The band gap is 1.37 eV for Ba2As1.25Bi0.75Se5, 0.57 eV for In3GaAs4, 0.58 eV for RbZn4As3, 1.9 eV for PrZnAsO, 0 eV for Sn4As3, 1.7 eV for ZnSiAs2, 1.15 eV for RhAs2, 2.07 eV for RbSnAsS5, 1.55 eV for Ag3AsO4 and 0.56 eV for Ga0.832In0.168As0.134Sb0.866.